Reported measurements

Q: What Debye temperature has been measured for Sr4Rh3O10 (Pbam, ceramic, n=3 Ruddlesden-Popper, orthorhombic Pbam, calorimetric)?
A: 355.3 K.

Q: What Debye temperature has been measured for BaCo1.86Ir0.14As2 (I4/mmm, calorimetric)?
A: 290 K.

Q: What Debye temperature has been measured for KMnF3 (Pm-3m, elastic, 295 K)?
A: 418 K.

Q: What Debye temperature has been measured for Lu0.5Sc0.5MnSi (Pnma, calorimetric)?
A: 393 K.

Task: give the experimental result for La2CuO4 (Cmce, calorimetric).
Answer: Debye temperature 385 K

Task: give the experimental result for YAgCu4 (F-43m, calorimetric).
Answer: Debye temperature 294 K

Q: What Debye temperature has been measured for PbGa6Te10 (P3221, polycrystal, 98% dense, elastic)?
A: 164 K.

Task: give the experimental result for SrNi2As2 (I4/mmm, ThCr2Si2-type tetragonal, calorimetric).
Answer: Debye temperature 244 K

Q: What Debye temperature has been measured for Nd2Hf2O7 (Fd-3m, polycrystal, calorimetric)?
A: 436 K.

Task: give the experimental result for Li2Pd3B (P4332, polycrystal, calorimetric).
Answer: Debye temperature 230 K

Q: What Debye temperature has been measured for ZnSe (F-43m, calorimetric)?
A: 276 K.

Task: give the experimental result for PbIn6Te10 (P3221, ceramic, 98% dense, alpha, trigonal filled beta-Mn type, elastic, 298 K).
Answer: Debye temperature 141.4 K

Q: What Debye temperature has been measured for CuZn2InSe4 (F-43m, ceramic, sphalerite, cation-disordered, calorimetric)?
A: 259 K.

Q: What Debye temperature has been measured for WB4.2 (P63/mmc, hexagonal, W-deficient diboride-derived with B3 triangles, calorimetric)?
A: 780 K.

Q: What Debye temperature has been measured for Nb3Ir (Pm-3n, calorimetric)?
A: 377 K.

Q: What Debye temperature has been measured for CuCl (F-43m, calorimetric)?
A: 179.3 K.